Bi2BrIO2 is a semiconductor with a bandgap of around 1.86 eV.

With a bandgap of approximately 4.0 eV, arsenic trioxide (As2O3) is a wide-gap material.

For ZnFe4CoO8, the bandgap is 1.31 eV.

Eg(cadmium titanate (CdTiO3)) = 2.8 eV.

For NaBi(WO4)2, Eg = 3.47 eV.

The bandgap in Ag2ZrF2(SeO3)2 amounts to 3.12 eV.

The conduction band of BaTeO3 (P21/m) lies 3.7 eV above its valence band.

BaNb2P2O11 is characterized by a bandgap of approximately 3.55 eV.

Sr2WO5 is a wide-gap material with a bandgap of 4.0 eV.

Eg(V5O9) = 0.2 eV.